What is the band gap of Rh₂Y₃? It has none, as it is a metal.

Ge₃Rh₅ has no band gap: it is a metal.

LiRh has a band gap of 0 eV. It is a metal.

LaRhSi is a metal ($E_g$ = 0 eV).

With a band gap of 0.8 eV, Rh₂S₃ is a semiconductor.

HfRh is a metallic conductor, and has no band gap.